Sr2SnSe3F2 is a semiconductor whose band gap is approximately 2.24 eV. NbSn2 is a metal ($E_g$ = 0 eV). The band gap of Sr2SnS5 is 2.38 eV. Ag3Sn has a band gap of 0 eV. It is a metal.